Potassium pentadecaphosphide is known to have a bandgap of 1.8 eV. What is the bandgap of KBiP2S6? It is about 2.3 eV. For KCuLa2S6, the bandgap is approximately 2.4 eV. $E_g$(Na0.2K0.8AsSe2) = 2.07 eV. For KLaGeS4, the bandgap is about 3.4 eV. The accepted value for the bandgap of KH3(SeO3)2 is 4.88 eV.